Band gap
- Ag2SO4: 3.86 eV
- AgF: 2.8 eV